| Compound | Band gap (eV) |
|---|---|
| MgSn(OH)6 | 4.09 |
| Cd0.45Mg0.55Se | 2.82 |
| Cs2MgGe3Se8 | 2.04 |
| CeMg3 | 0 |
| MgYb2S4 | 2.5 |
| Al2Mg3 | 0 |
| MgGa2Se4 (I-4) | 2.96 |
| Zn0.95Mg0.05O | 3.26 |
| Mg0.375Mn0.625GeN2 | 2.7 |
| Li2MgSnSe4 | 2.62 |